Values from experiment

- C5H10N2O5 (C2/c, 150 K): unit cell (measured) a = 18.725 Å, b = 6.512 Å, c = 6.421 Å
- Th2Al (I4/mcm): unit cell (measured) a = 7.618 Å
- Pb0.01Bi0.49Sb1.5Te3 (R-3m): unit cell (measured) a = 4.297 Å, c = 30.502 Å
- C16H11BrO (P21/c, 153 K): unit cell (measured) 10.64 Å³ per atom
- Zn0.98Na0.02O (P63mc, film): unit cell (measured) a = 3.24 Å, c = 5.19 Å
- AlP3O9 (I-43d): unit cell (measured) a = 13.63 Å, 12.17 Å³ per atom
- CsNa2BO3 (Pmmn): unit cell (measured) b = 6.263 Å
- OsAsS (P21/c, powder): unit cell (measured) a = 5.964 Å, b = 5.925 Å